Nb2P5
Bandgap: 0 eV

Pb2Nb2Se4O15
Bandgap: 3.15 eV

Ba5Nb4O15
Bandgap: 3.8 eV

PtNb
Bandgap: 0 eV